SiO2 is an insulator. Its band gap is 9.0 eV. Co0.6Zn0.4Fe2O4 is known to have a band gap of about 1.32 eV. The band gap of SrCuO2 (1.42 eV) is narrower than that of Sm4Se3O4 (1.9 eV). The accepted value for the band gap of YInO3 is 3.8 eV. $E_g$(TbMn2O5) = 1.4 eV.